The band gap is 4.79 eV for Al0.2Ga1.8O3, 2.83 eV for Zn0.76Ga0.24N0.24O0.76, 2.73 eV for InGaS3, 3.82 eV for Ga1.2In0.8O3, 4.36 eV for Ga1.8In0.2O3 and 2.23 eV for Sm4GaSbS9.